| Crystal | Band gap (eV) |
|---|---|
| BiSeI | 1.32 |
| Eu3Ag2Ge2Se8 | 2.0 |